Gap
- Ba2Ti2Fe2As4O: 0 eV
- FeSi4P4: 1.18 eV
- YbFe4Sb12: 0 eV
- LaFe4Sb12: 0 eV
- CrFeO3: 1.67 eV
- Ca2FeClO3: 2.19 eV
- Ga4Fe3: 0 eV
- YFe4P12: 0 eV
- LiFeP2O7: 2.58 eV
- FeCr2O4: 2.5 eV